Some typical values of the band-gap energy are 0 eV for SrRuO3 and 1.85 eV for Sr2F2Bi0.667S2.